Reported measurements

MgCu2O3 (Pmmn): Approximate Li content that is enough to turn the almost collinear antiferromagnetic order of MgCu2O3 (Neel temperature 95 K undoped) into one with the two Cu spin sublattices strongly canted to each other; Li replaces Cu and Mg equally, as Mg(1-x/2)Li(x)Cu(2-x/2)O3 by measurement -> value 2 mol% Li